Band-gap energy
- NH4Zn2BO3Cl2: 6.53 eV
- dihydrogen monoxide (H2O): 7.4 eV